Values from experiment

## BaYCo4O7 (P63mc)
Measured results
unit cell: a = 6.291 Å, c = 10.269 Å, 13.54 Å³ per atom

## C4H2N10O7 (Pc, 173 K)
Measured results
unit cell: b = 8.2 Å